Measured properties

| formula | value [× 10⁻⁶ per atm], experimental |
|---|---|
| Pt (Fm-3m, polycrystal, 289 K): relative change of a wire's resistivity per atmosphere of hydrostatic pressure (negative means that it falls), up to 850 atm at 16 °C, corrected for the change of dimensions | -1.97 |